Gd₃Sc₂Ga₃O₁₂ (Eg = 6.4 eV) is an insulator.

For GAB, Eg = 7.08 eV.

The accepted value for the band gap of gadolinium orthosilicate (Gd₂SiO₅) is 5.95 eV.

Gadolinium monotelluride (GdTe) is a metal, with no band gap.